Eu₂ZnGe₂S₆O's band gap is 2.35 eV.

Bi₆Fe₂Ti₃O₁₈ has a wider band gap (2.5 eV) than C₈H₂₂N₂OBi₂I₈ (1.91 eV).

Si₂Al₄O₄N₄ has a band gap of around 5.0 eV.

SbO₂'s band gap is around 3.26 eV.

$E_g$(GaTaO₄) = 4.61 eV.

The valence and conduction bands of SrGe₂O₃S₂ are separated by around 3.73 eV.

Li₂O is characterized by a band gap of approximately 8.0 eV.

DyOCl has a wider band gap (5.72 eV) than Nd₂O₃ (4.6 eV).